Values from experiment

| formula | unit cell, measured |
|---|---|
| Cs2HgSb4S8 (P-1, 296 K) | 30.0 Å³ per atom |
| AgAuF6 (R-3, powder, 299 K) | a = 5.28 Å, c = 15.05 Å |
| KNb0.5Ta0.5O3 (Amm2) | a = 3.99 Å, b = 5.65 Å |
| C10H7 (P1, 293 K) | 9.8 Å³ per atom |